The band gap is 1.96 eV for BaGdCuSe3 and 0.64 eV for Ba2Cr4GeSe10.